How wide is the bandgap in TaIrGe? It's 1.64 eV.

IrSi3Th is a metallic conductor, and has no bandgap.

The bandgap of SrIr2 is 0 eV, as it is metallic.

It takes 0.15 eV to lift an electron across the bandgap of CuIr2S4.